KTa0.5Nb0.5O3 has a 3.6 eV bandgap. What is the bandgap of Nb2SnC? It has none, as it is a metal. Lu3NbO7 has a bandgap of 3.8 eV. NbRuB is a metal, with no bandgap. NbO is a metal (E_g = 0 eV). Nb3Ga is a metallic conductor, and has no bandgap. What is the bandgap of Nb4NiSi? It has none, as it is a metal. Nb6C5 has a bandgap of 0 eV. It is a metal. LiBi4Nb3O14 (E_g = 3.0 eV) is a semiconductor. Nb2GeC is a metallic conductor, and has no bandgap.